PbS0.5Se0.5
Band gap: 0.33 eV

PbTa4O11
Band gap: 3.8 eV

PbSnS3
Band gap: 1.05 eV

Pb0.8Sn0.2S
Band gap: 1.22 eV

Pb2BO3Br
Band gap: 3.33 eV

Pb5Sb4S11
Band gap: 1.32 eV

Sr1.3Pb0.7GeSe4
Band gap: 1.65 eV

CsPb2Cl1.77Br3.23
Band gap: 3.91 eV

Pb0.88Ge0.12Se
Band gap: 0.28 eV

SnPbO3
Band gap: 2.8 eV